Table 9. Band-gap energy of some solids
Material	$E_g$ (eV)
GdCo9Si4	0
CoGa2O4	3.55
CeCo12B6	0
CeCoGe3	0